Experimental results

ScVO4 (I41/amd, powder): Pressure coefficient dω/dP of the ν3(B1g) asymmetric V-O stretching Raman mode (817.1 cm-1 at ambient pressure) of zircon-type ScVO4, hydrostatic compression to about 8 GPa; positive means the frequency rises with pressure | measured | value 5.79 cm-1/GPa
C10H8 (P21/c, 295 K): Pressure coefficient dν/dP of the intramolecular Raman mode at 513.8 cm-1 (ambient); positive = stiffens under hydrostatic pressure | measured | value 3.5 cm-1/GPa
YVO4 (I41/amd): Pressure coefficient dω/dP of the B2g Raman mode at 259.6 cm-1 in zircon-type YVO4 under hydrostatic pressure (negative: softens on compression) | measured | value -1.3 cm-1/GPa
C2H6O6 (P21/c, powder): Pressure slope dν/dP of the Raman coupled water bending mode at 1630 cm-1 in α-oxalic acid dihydrate, from ambient pressure to 2 GPa (phase I); positive means stiffening under compression | measured | value 1.4 cm-1/GPa
CaZnF4 (I41/a, scheelite): Ag 202 cm-1, slope over 0-1.5 GPa | measured | value 5.33 cm-1/GPa
ZnGa2Se4 (I-42m, defect stannite, 300 K): A1 symmetry, second mode, linear coefficient | measured | value 2.57 cm-1/GPa
CaCu3Ti4O12 (Im-3, ceramic, cubic complex perovskite): Ag(2) at 510 cm-1, linear fit 0-5.32 GPa | measured | value 3.6 cm-1/GPa
ZnO (P63mc, wurtzite, 300 K): A1(LO), linear coefficient up to 5.5 GPa | measured | value 4.56 cm-1/GPa
C10H8 (P21/c, 295 K): Pressure coefficient dν/dP of the intermolecular Raman mode at 45.3 cm-1 (ambient); positive = stiffens under hydrostatic pressure; the shift becomes sublinear at higher pressure | measured | value 23.6 cm-1/GPa
C10H8 (P21/c, 295 K): Pressure coefficient dν/dP of the intramolecular Raman mode at 510.2 cm-1 (ambient); positive = stiffens under hydrostatic pressure | measured | value 1 cm-1/GPa
HgCr2S4 (Fd-3m, 295 K): pressure coefficient of the second-highest infrared-active TO phonon | measured | value 3.8 cm-1/GPa
SmCrO3 (Pnma, powder, orthorhombic perovskite, 300 K): Ag(1) Cr-O anti-stretching mode | measured | value 5.72 cm-1/GPa
GaN (P63mc, film, wurtzite, 300 K): E2(high), linear coefficient | measured | value 3.9 cm-1/GPa
ZrSiO4 (I41/a, polycrystal): Hydrostatic pressure slope of the reidite Bg Raman mode at 465.8 cm-1 (ambient), linear fit above 10 GPa at room temperature; positive means stiffening under compression | measured | value 1.91 cm-1/GPa
TlInTe2 (I4/mcm, powder): Linear pressure coefficient dω/dP of the Eg Raman mode at 139.1 cm-1, fitted from 0 to 4 GPa hydrostatic pressure; positive means the frequency rises on compression | measured | value 3.54 cm-1/GPa
Sb2Te3 (R-3m, powder, rhombohedral (phase I)): Eg(2), linear coefficient at P=0 | measured | value 2.86 cm-1/GPa
InAs (P63mc, nanostructure, wurtzite): TO (unresolved from E2(high)), linear coefficient | measured | value 3.75 cm-1/GPa
C0.985B0.015 (Fd-3m, doped, cubic diamond): 1200 cm-1 band, below 14 GPa | measured | value 3.24 cm-1/GPa
CdAl2S4 (I-4, 295 K): Linear pressure coefficient dω/dP at zero pressure (quadratic fit) of the E(LO) Raman mode at 94.1 cm-1; positive means it stiffens under hydrostatic compression | measured | value 0.25 cm-1/GPa
LiNbO3 (R3c, ferroelectric): A1(LO4), uniaxial compression along y, Z(XX)Z geometry; positive = hardening under compression | measured | value 3.89 cm-1/GPa
InN (P63mc, 295 K): Linear hydrostatic pressure coefficient of the E2(low) phonon frequency (88 cm-1 at zero pressure) of wurtzite InN (negative: softens under compression) | measured | value -0.35 cm-1/GPa
Bi2Se3 (R-3m, rhombohedral tetradymite, 300 K): A1g(2), from ambient pressure | measured | value 2.92 cm-1/GPa
TiO2 (P42/mnm, doped, rutile, 10 K): O-D stretch of interstitial D+, uniaxial stress tensor component perpendicular to the O-D bond | measured | value 38 cm-1/GPa
Cd(GaS2)2 (I-4): Zero-pressure slope dω/dP of the highest B(LO) Raman mode (392 cm-1) under hydrostatic pressure (positive: frequency rises on compression) | measured | value 5.2 cm-1/GPa
GeO2 (P3221, powder): Pressure slope of the frequency of the 880 cm-1 A1 Raman mode of quartz-type GeO2 (zero = no shift detected under compression) | measured | value 0 cm-1/GPa
GeO2 (P3221, powder): Pressure slope of the frequency of the 514 cm-1 E(LO) Raman mode of quartz-type GeO2 (positive = stiffens under compression) | measured | value 10.8 cm-1/GPa
CoF2 (P42/mnm, rutile, 300 K): Eg | measured | value 5 cm-1/GPa
C2H6O6 (P21/c, powder): Pressure slope dν/dP of the infrared mode at 1255 cm-1 (in-plane acid O-H bending coupled to C-O stretching) in α-oxalic acid dihydrate, from ambient pressure to 2 GPa (phase I); positive means stiffening under compression | measured | value 15.4 cm-1/GPa
Bi2Se3 (C2/m): Pressure coefficient of the highest Raman mode, Ag(10) (198 cm-1 at 9.8 GPa), of monoclinic C2/m beta-Bi2Se3 between about 10 and 19 GPa at room temperature; positive means the frequency rises with pressure | measured | value 2.11 cm-1/GPa
Cd(GaS2)2 (I-4): Zero-pressure slope dω/dP of the lowest E Raman mode (85.5 cm-1) under hydrostatic pressure (positive: frequency rises on compression) | measured | value 0.4 cm-1/GPa
ScVO4 (I41/amd, powder): Pressure coefficient dω/dP of the R(Eg) VO4 rotational Raman mode (304.8 cm-1 at ambient pressure) of zircon-type ScVO4, hydrostatic compression to about 8 GPa; positive means the frequency rises with pressure | measured | value 6.28 cm-1/GPa
SiC (F-43m, 3-layer polytype): Rise of the zone-centre LO phonon frequency of bulk 3C-SiC per GPa of hydrostatic pressure, evaluated at zero pressure (positive = stiffens on compression; 973.6 cm-1 at ambient pressure) | measured | value 4.59 cm-1/GPa